The valence and conduction bands of CuGaSe0.75Te1.25 are separated by 1.44 eV.

Cu3NbS3.2Se0.8 exhibits a band gap of about 2.43 eV.

What is the band gap of Ga0.6In1.4Se3? It is 2.09 eV.

For Pb₂Se₂O₇, $E_g$ = 3.49 eV.